CaH2C2O4 (P43212, 100 K) | experimental | unit cell a = 6.801 Å, c = 9.22 Å, 11.85 Å³ per atom
NH4CuMoS4 (I-4, 293 K) | experimental | unit cell a = 8.005 Å, c = 5.399 Å
Na3AlF6 (P21/c, monoclinic alpha phase, P21/n setting, 295 K) | experimental | unit cell a = 5.414 Å
HoTl (Pm-3m) | experimental | unit cell a = 3.735 Å, 26.05 Å³ per atom
CaAg0.14Zn0.86 (Pnma) | experimental | unit cell a = 8.046 Å, b = 4.431 Å, c = 6.114 Å
TiCl3 (C2/c) | experimental | unit cell a = 6.064 Å, b = 10.57 Å, c = 11.71 Å
ZrMn6Sn5.6In0.4 (P6/mmm) | experimental | unit cell a = 5.444 Å, c = 8.986 Å
BaO (Fm-3m, powder) | experimental | unit cell a = 5.52 Å
KP2H3O6 (P21/c, 100 K) | experimental | unit cell 12.59 Å³ per atom
Na2B4O7 (P-1, 298 K) | experimental | unit cell 11.34 Å³ per atom
Cu4ClO6F (Pnma, 100 K) | experimental | unit cell a = 11.513 Å, b = 9.153 Å, c = 6.673 Å, 14.65 Å³ per atom
KTa5O13 (Pbcm) | experimental | unit cell a = 5.653 Å, b = 10.708 Å, c = 16.799 Å, 13.38 Å³ per atom
Cr0.29Mn0.71S (Fm-3m) | experimental | unit cell a = 5.189 Å
Cs2NaYBr6 (Fm-3m) | experimental | unit cell a = 11.3 Å
C2H3O (P-1, 296 K) | experimental | unit cell 8.70 Å³ per atom
SrGaSiH (P3m1) | experimental | unit cell a = 4.188 Å, c = 5.003 Å, 19.00 Å³ per atom